Forbidden gap
- MgSn(OH)₆: 4.09 eV
- In(OH)₃: 5.15 eV